Reported measurements

GaAs (F-43m): Height above the valence-band maximum of the second (-/2-) level of the double acceptor attributed to the Ga-on-As antisite (positive = above the edge); the attribution is not certain, and other work assigns it to boron on As | measured | value 203 meV
TiO2 (P42/mnm): Thermal ionisation energy of the interstitial hydrogen donor in rutile, neutral to singly positive (positive = level below the conduction band edge), uncertainty 1 meV | measured | value 10 meV
CdTe (F-43m, film, 5 K): Band gap (first heavy-hole to first conduction subband) at 5 K of a (001) superlattice of 38.4 A HgTe wells and 38.7 A Cd-rich barriers, about 12 cation planes each. The barriers are not pure CdTe but Hg(1-x)Cd(x)Te with mean x about 0.56 | measured | value 174 meV
SiC (R3m, 15-layer polytype, 77 K): Ionisation energy of the Al acceptor (level above the valence band top) in 15R-SiC, shallower of the two hexagonal-like sites; dilute Al, about 1e18 cm-3; uncertainty about 2 meV | measured | value 206 meV
Si (Fd-3m): Depth below the conduction-band minimum of the (-/0) acceptor level of oxygen on a silicon vacancy (off-centre substitutional O, the VO or A centre), as the activation enthalpy for electron emission; dilute limit | measured | value 153 meV
Pd (Fm-3m, surface, (111) face, fcc, 300 K): work function change relative to clean Pd(111), saturation at just under 2.5 ML Cu | measured | value -690 meV
Si (Fd-3m): Height of the first acceptor level (0/-) of the Cd double acceptor above the valence band edge in Cd-doped Si | measured | value 485 meV
GaSb (F-43m, 80 K): Shift of the fundamental absorption edge to lower energy (positive = red shift) in GaSb doped with 2e17 Ni per cm3 (amount added), relative to undoped GaSb, at 80 K | measured | value 22 meV
KTaO3 (Pm-3m): Depth below the conduction band bottom of the shallow donor level of an electron trapped on a Ta next to an oxygen vacancy (photoinduced Ta4+-V_O centre); positive means below the band edge | measured | value 26 meV
SiC (P63mc, 6-layer polytype, 1.3 K): Energy of the C-H bond-stretching mode of hydrogen on a vacant Si site (H bonded to one neighbouring C) in H-implanted SiC, seen as a strong luminescence line displaced this far below the no-phonon line at 1.3 K; dilute H, amount not given | measured | value 369 meV
CdTe (F-43m, film): Approximate depth above the valence band maximum of the shallow Sb acceptor in CdTe, from its cathodoluminescence peak; the authors assign it to Sb on the Te site but do not exclude a complex | measured | value 57 meV
CdTe (F-43m, film, 300 K): Band gap (first heavy-hole to first conduction subband) at 300 K of a (001) superlattice of 40.0 A HgTe wells (about 12 cation planes) and 36.0 A Cd-rich barriers (about 11 planes). The barriers are not pure CdTe but Hg(1-x)Cd(x)Te with mean x about 0.55 | measured | value 240 meV
CdS (P63mc, film, 77 K): Downward shift of the near-band-edge photoluminescence energy when CdS changes from wurtzite to zinc blende, at 77 K (positive means lower in zinc blende) | measured | value 96 meV
CdTe (F-43m): Acceptor level of dilute P on the Te site in CdTe, height above the valence band maximum (optical binding energy from photoluminescence) | measured | value 68.2 meV
C (P6/mmm, film, 5 layers, 30 K): Fermi level minus Dirac-point energy in graphene with 0.27 at.% N, about 90% of it substitutional (positive: electron doping; 0 in the undoped sample; ±10%) | measured | value 240 meV
GaAs (F-43m, 4.2 K): Photon energy of the highest of three zero-phonon photoluminescence lines of W centres in GaAs, a weaker line assigned to an internal d-d transition between W states inside the band gap (not a level measured from a band edge) | measured | value 707 meV
GaN (P63mc, film): Thermal ionisation energy of the shallow oxygen donor (O on the N site) in GaN, measured downward from the conduction band edge, at donor densities of 1e18 to 4e18 cm-3; uncertainty 2 meV | measured | value 27 meV
SnO (P4/nmm, film): Ionisation energy of the acceptor formed by Ga on a Sn site in SnO (level above the valence band top, positive into the gap), 52 +/- 3 meV, from variable-temperature Hall measurements on polycrystalline films. The doping level that the study quotes is 1.2% Ga | measured | value 52 meV
Ga2O3 (C2/m): Activation energy of the shallow Zr donor (Zr on a Ga site) in beta-Ga2O3, measured downward from the conduction band edge; approximate value for crystals with nominally 0.1-0.5 at% Zr and 6.5e17 to 5e18 electrons per cm3 | measured | value 10 meV
GaN0.0152Sb0.9848 (F-43m, zinc blende, 295 K): reduction of the direct gap relative to GaSb at 1.52% N (a difference, not the absolute gap) | measured | value 320 meV
SiC (P63mc, 4-layer polytype): Ionisation energy (level above the valence band top) of an isolated Al acceptor substituting for Si on the cubic (quasi-cubic) site of 4H-SiC | measured | value 201.3 meV
EuCd2P2 (P-3m1, 4.2 K): decrease of the band gap in a magnetic field of 0.8 T | measured | value 150 meV
InP (F-43m, nanostructure): Band gap of wurtzite InP minus that of zinc-blende InP, from the photocurrent edge at room temperature (1.42 eV against 1.34 eV); positive means the wurtzite gap is wider | measured | value 80 meV
SiC (P63mc, 6-layer polytype): Depth below the conduction-band edge of the deepest of the oxygen-related shallow donor levels in O-implanted 6H-SiC (the donors span 129 to 360 meV, and get shallower on annealing at 1650-1800 degC); dilute O, lattice site not determined | measured | value 360 meV